Ce3Sb4Au3
Band gap: 0.07 eV

cerium dialuminide (CeAl2)
Band gap: 0 eV

CeFe9Si4
Band gap: 0 eV

CeRh3C
Band gap: 0 eV

CeZn3P3
Band gap: 0.37 eV

CePd2Al3
Band gap: 0 eV